Another example is RbZn2BO3Cl2, with a band gap of 6.26 eV. It takes 2.77 eV to lift an electron across the band gap of Rb2PdC2.